K₃Rb₃Zn₄Sn₃Se₁₃ is characterized by a forbidden gap of around 2.6 eV. KBe₂BO₃F₂ has a 8.43 eV forbidden gap.